The band gap is 0 eV for lanthanum monotelluride, 3.22 eV for LaNb₃O₉, 0 eV for La₇Ni₃, 3.6 eV for CsLaGeS₄, 3.9 eV for La₄Ti₃O₁₂ and 0 eV for Ir₂La.